Experimental results

By experiment, one obtains for Gd2SnS5 (Pbam, 293 K) a unit cell of a = 7.733 Å, b = 11.29 Å, c = 3.822 Å, 20.85 Å³ per atom.

By experiment, one obtains for Rb3Er3P4S16 (P21/c) a unit cell of 25.46 Å³ per atom.

By experiment, one obtains for Y(Fe2Ge)2 (P42/mnm, polycrystal, 293 K) a unit cell of a = 7.315 Å, c = 3.867 Å.

By experiment, one obtains for BaGe0.5TeS (Cmcm, 293 K) a unit cell of a = 4.55 Å, b = 13.895 Å, c = 7.037 Å.

By experiment, one obtains for EuCo0.4Ni1.6P2 (I4/mmm) a unit cell of a = 3.931 Å, c = 9.493 Å.

By experiment, one obtains for H6C3SO2 (P21/c, 203 K) a unit cell of 10.83 Å³ per atom.

By experiment, one obtains for Sr2TiO4 (I4/mmm, ceramic, tetragonal Ruddlesden-Popper n=1) a unit cell of a = 3.89 Å, c = 12.609 Å.

Measurements on C4H4Br (P21/c, 297 K) yield a unit cell of 12.01 Å³ per atom.

By experiment, one obtains for ZnSe (P63mc) a unit cell of a = 3.98 Å, c = 6.53 Å, 22.39 Å³ per atom.

Measurements on Fe (Im-3m) yield a unit cell of a = 2.871 Å, 11.84 Å³ per atom.

Measurements on TiCl2 (P-3m1) yield a unit cell of c = 5.88 Å.

Measurements on Ag2SO4 (Fddd) yield a unit cell of a = 5.796 Å, b = 10.224 Å, c = 12.667 Å, 13.40 Å³ per atom.

By experiment, one obtains for TeAuI (P21/c) a unit cell of a = 7.313 Å, b = 7.624 Å, c = 7.255 Å.

By experiment, one obtains for SrH12Br2O6 (P321, 291 K) a unit cell of a = 8.204 Å, c = 4.159 Å, 11.54 Å³ per atom.

Measurements on SrCa2(FeAs)6 (I4/mmm, 250 K) yield a unit cell of a = 3.907 Å, c = 11.988 Å.

By experiment, one obtains for ErCo2Si2 (I4/mmm, 295 K) a unit cell of a = 3.874 Å, c = 9.704 Å, 14.56 Å³ per atom.

Measurements on BaNd2CoO5 (Immm) yield a unit cell of a = 3.808 Å, b = 5.956 Å, c = 11.8 Å, 14.87 Å³ per atom.

Measurements on GeO2 (P42/mnm) yield a unit cell of a = 4.407 Å, c = 2.862 Å, 9.26 Å³ per atom.

By experiment, one obtains for Pr2B5 (C2/c) a unit cell of 13.57 Å³ per atom.

By experiment, one obtains for Ba2ZnO3 (C2/c) a unit cell of a = 5.833 Å, b = 11.376 Å, c = 12.585 Å.

By experiment, one obtains for CuPH4O5F (P21/c, 293 K) a unit cell of 10.51 Å³ per atom.

Measurements on C6H4O2NI (P21, 213 K) yield a unit cell of 12.93 Å³ per atom.

Measurements on C3H4O3N (P-1, 293 K) yield a unit cell of 9.38 Å³ per atom.

By experiment, one obtains for K2MnV4O12 (P21/c) a unit cell of 16.21 Å³ per atom.